The accepted value for the band gap of Fe2Mo3O8 is 1.0 eV.

Trimolybdenum phosphide (Mo3P) has a band gap of 0 eV. It is a metal.

For Mo6S8, the band gap is zero.

Be22Mo is metallic, so its band gap is 0 eV.

Consider LiLu(MoO4)2, which has a band gap of 3.58 eV.

LaMo6Se8 is a metal, with no band gap.